TaN has a gap of 0 eV. It is a metal.

For CoTa2O6, the gap is approximately 3.22 eV.

The gap of TaReSi is 0 eV, as it is metallic.

Ta5Si3 is a metallic conductor, and has no gap.

TaCuS3 exhibits a gap of 1.24 eV.

With a gap of 4.6 eV, LaMg0.6667Ta0.3333O3 is a wide-gap material.

TaV2 has a gap of 0 eV. It is a metal.

Rb6Ta4S25 possesses a gap of 2.35 eV.

Eg((TaSe4)2I) = 0.26 eV.

The gap of SnTa3 is 0 eV, as it is metallic.